Band gap
- RbPb₂Cl₅: 4.83 eV
- RbHg: 0 eV
- Rb1.56Ni0.78Ti7.22O16: 2.45 eV
- Rb0.25WO3: 0 eV